Sr4Ta2O9 has a 4.81 eV band gap. LaTa3O9 (E_g = 3.87 eV) is a wide-gap material. K2SrTa2O7 is a wide-gap material. Its band gap is 3.8 eV. E_g(SrBi2Ta2O9) = 4.0 eV.